PrRh2Si2 is metallic, so its band gap is 0 eV. MgSiP2 is a semiconductor whose band gap is 2.03 eV. The band gap of Mg2Ge0.2Si0.8 is about 0.79 eV. For LaSi5, the band gap is zero. The valence and conduction bands of Ba3SiSe5 are separated by around 2.58 eV. V5Si3 is a metal ($E_g$ = 0 eV).